Mn(SbO2)2 is a semiconductor with a band gap of about 2.65 eV.

Cd0.95Mn0.05Te has a band gap of about 1.66 eV.

IrMn3 is a metal (E_g = 0 eV).

Consider Cu2.05Mn0.98Sn0.99Se4, which has a band gap of 1.21 eV.

Another example is MnCd4Te5, with a band gap of approximately 1.72 eV.

For erbium manganite, the band gap is around 1.6 eV.